What is the band gap of Sr2ZnCu2(SO)2? It is 2.7 eV. For ZnO, Eg = 3.35 eV. Eg(K2Zn3S4) = 3.7 eV. For Sr2ZnCu2(SeO)2, the band gap is around 2.16 eV.